| Compound | E_g (eV) |
|---|---|
| La₇Ni₃ | 0 |
| LaNiSi | 0 |
| MoNiP | 0 |
| ErNi₂B₂C | 0 |
| NiSc₂ | 0 |
| YbNi₄P₂ | 0 |
| NpNiSi₂ | 0 |
| Np | 0 |
| V₅O₉ | 0.2 |
| YMn₂O₅ | 1.21 |